## Ni (Fm-3m): Critical Rh content of fcc Ni-Rh alloys at which the ordered ferromagnetic moment falls to zero (ferromagnetic below this Rh content)
Experimental results
value: 37 at.% Rh